$E_g$(CdSiAs2) = 1.55 eV.

With a band gap of approximately 0.08 eV, Cd2Os2O7 is a narrow-gap material.